Another example is AgCdAsS3, with a band gap of 2.2 eV.

The valence and conduction bands of IrS2 are separated by around 0.9 eV.